Cesium hexaiodoplatinate has a band gap of about 1.3 eV.

Consider Tm(IO₃)₃, which has a band gap of about 4.1 eV.

Dimercury diiodide (HgI) is a semiconductor whose band gap is 2.37 eV.

Tl₆SI₄ is known to have a band gap of 2.04 eV.